Table 3. Forbidden gap of some solids
Material	E_g (eV)
ZnPS3	3.4
Cs2HgGe3S8	3.27
CeErS3	1.3
RbBiGeS4	2.23
CuLa3GeS7	2.57
SrFBiS2	1.07